Experimental results

Nb6Si7Ni16 (Fm-3m, powder) by measurement -> unit cell a = 11.24 Å
Sr2YbRuO6 (P21/c, powder, monoclinic ordered double perovskite, P112_1/n setting, 2 K) by measurement -> unit cell a = 5.73 Å
CrGaSe3 (Pnma) by measurement -> unit cell a = 10.12 Å, b = 3.73 Å, c = 12.39 Å, 23.4 Å³ per atom
Mn0.64Pb0.16Bi2.16Te4 (R-3m) by measurement -> unit cell a = 4.36 Å, c = 41.05 Å
LaNi0.84Bi2.04 (P4/nmm, 295 K) by measurement -> unit cell a = 4.56 Å, c = 9.78 Å
BaGe2 (I41/amd) by measurement -> unit cell a = 4.75 Å, c = 14.73 Å, 27.8 Å³ per atom
LaNi3Mn2 (P6/mmm, 20 K) by measurement -> unit cell a = 5.17 Å, c = 4.13 Å
TmAs (Fm-3m) by measurement -> unit cell a = 5.71 Å, 23.3 Å³ per atom
Ba2MgC6N6O6 (R-3, 153 K) by measurement -> unit cell a = 6.98 Å, c = 16.98 Å, 11.4 Å³ per atom
Na3Hg2 (P42/mnm, 193 K) by measurement -> unit cell a = 8.46 Å, c = 7.71 Å, 27.6 Å³ per atom
CuInS1.3Se0.7 (I-42d, nanostructure) by measurement -> unit cell a = 5.62 Å, c = 11.21 Å
Ca2Pd3Ga (R-3m) by measurement -> unit cell c = 12.3 Å
K2GaB5H8O14 (C2221, 291 K) by measurement -> unit cell a = 9.39 Å, b = 10.38 Å, c = 13.81 Å, 11.2 Å³ per atom
Er4CdPd (F-43m, powder) by measurement -> unit cell a = 13.53 Å
C12H36AgBiI12N4 (P-1, 100 K) by measurement -> unit cell 14.9 Å³ per atom
ZrN0.91 (Fm-3m) by measurement -> unit cell a = 4.58 Å
SrCu5 (P6/mmm) by measurement -> unit cell a = 5.26 Å, c = 4.06 Å, 16.2 Å³ per atom
Pb5SO8 (P21/c) by measurement -> unit cell 17.5 Å³ per atom
BiH10C3S3O11 (P21/c, 293 K) by measurement -> unit cell 10.2 Å³ per atom
SrAsPt (P63/mmc, powder) by measurement -> unit cell a = 4.24 Å, c = 8.99 Å
Sr2CuB2O6 (P21/c) by measurement -> unit cell 12.3 Å³ per atom
C3H5N9 (P-1, 150 K) by measurement -> unit cell 9.9 Å³ per atom
C10H5N (P-1, 100 K) by measurement -> unit cell 10.2 Å³ per atom
AlN (P63mc, ceramic, wurtzite) by measurement -> unit cell c = 4.98 Å
HoCoB5O10 (P21/c) by measurement -> unit cell 8.9 Å³ per atom
Zn7Sb8Ru9 (Fm-3m, 293 K) by measurement -> unit cell a = 11.91 Å, 17.6 Å³ per atom
Tl2HgSnTe4 (I-42m) by measurement -> unit cell a = 8.4 Å
Li2MnF5 (C2/c) by measurement -> unit cell 10.6 Å³ per atom
SiO2 (C2/m) by measurement -> unit cell 20.7 Å³ per atom
TmCr(BO3)2 (R-3, powder, dolomite-type, hexagonal setting, 300 K) by measurement -> unit cell a = 4.75 Å, c = 15.48 Å
VTeH9C3NO5 (P21/c, 100 K) by measurement -> unit cell 9.6 Å³ per atom
Cd4GeS6 (Cc, 293 K) by measurement -> unit cell a = 12.33 Å, b = 7.09 Å, c = 12.37 Å